| composition | value [S/(S+Se) fraction], measured |
|---|---|
| GaSe (P63/mmc): Approximate sulfur fraction x in GaSe1-xSx above which crystals take the beta (P63/mmc) stacking; at lower x they take the epsilon stacking | 0.3 |